SnS1.7Se0.3 is a semiconductor whose gap is approximately 1.87 eV. How wide is the gap in K2Au2SnS4? It's around 2.78 eV. Eg(Sr2Sb2S3O2) = 2.44 eV. Cu3LuS3 (Eg = 1.5 eV) is a semiconductor. Cu1.10Ga1.09Ge0.91S4 exhibits a gap of about 2.49 eV. The valence and conduction bands of Pb2P2S6 are separated by about 2.57 eV.